For Ru2Sc, the band gap is zero. LaRu4P12 is a metal, with no band gap. Nb0.6Ru0.4 has a band gap of 0 eV. It is a metal. LuRu2 has a band gap of 0 eV. It is a metal. RuB2 is a metal, with no band gap. LaRu2Si2 is a metal, with no band gap.